Band-gap energy
- Zr5Pt3: 0 eV
- Zr75Rh25: 0 eV
- Pd2ZrIn: 0 eV
- Ba2ZrTiO6: 3.3 eV
- Zr3Au: 0 eV
- BaZr0.84Fe0.16O3: 3.0 eV